Band gap
- Ag2In2SiSe6: 1.68 eV
- Pb0.94Sn0.06Se0.94Te0.06: 0.16 eV
- In1.2Ga0.8HgSe4: 1.79 eV
- CuCr2Se4: 0 eV
- AgAlGeSe4: 2.02 eV
- SnSe0.9Te0.1: 0.76 eV
- CsCdTbSe3: 2.67 eV
- AuSe: 0.6 eV
- UAsSe: 0 eV
- Sr3Sc2Cu2Se2O5: 2.9 eV